## CePt2In7 (I4/mmm, powder, body-centered tetragonal, 293 K): B0' from Birch-Murnaghan fit up to 7.3 GPa
Experimental results
value: 5.8 1

## MnTe2 (Pa-3, powder): Logarithmic slope d ln(T_N)/d ln(V) of the antiferromagnetic Néel temperature of MnTe2 against cell volume under hydrostatic compression (not biaxial strain) up to about 9 GPa; negative means that the Néel temperature rises as the volume shrinks
Experimental results
value: -6 1

## GaN (P63mc, film): g factor, with the field along c, of the spin S = 5/2 of isolated Fe3+ on the Ga site in GaN with under 0.4% Fe (+/-0.002; the ion's full moment is g times S Bohr magnetons)
Experimental results
value: 2.009 1

## SnTe (Fm-3m): Relative shift of the Sn and Te fcc sublattices when rocksalt SnTe changes to the low-temperature R3m phase, as the fractional coordinate tau (the displacement along [111] divided by sqrt(3) times the cubic lattice constant; zero in rocksalt); approximate
Experimental results
value: 0.007 1

## InSe (C2/m, powder): Pressure derivative of the bulk modulus, B0' = dB/dP at zero pressure (positive means stiffening on compression), from one equation of state for monoclinic InSe and the tetragonal phase it continuously becomes near 19 GPa
Experimental results
value: 5.4 1

## LaScO3 (Pnma, powder, 295 K): Orthorhombic strain s = 2(b - a)/(a + b), Pbnm axes, of unsubstituted LaScO3 (x = 0 of La1-xYxScO3); s rises as Y replaces La
Experimental results
value: 0.019 1

## GaP (F-43m, nanostructure): Internal parameter u (Ga-P bond length along c divided by c) of GaP grown in the wurtzite structure instead of zinc blende; ideal tetrahedra would give 0.375
Experimental results
value: 0.37385 1

## FePt (P4/mmm, powder): Pressure derivative K' = dK/dP of the bulk modulus of tetragonal FePt at zero pressure (positive: stiffens under compression), from a third-order Birch-Murnaghan fit (K0 = 264.1 GPa) up to about 55 GPa
Experimental results
value: 5 1